$E_g$(CuFeS₂) = 0.53 eV.

What is the gap of Dy₃GaS₆? It is about 2.8 eV.